Table 2. Band gap of some solids
Material	$E_g$ (eV)
GaCuO2 (Pna21)	1.47
Ba2GaSe4	1.63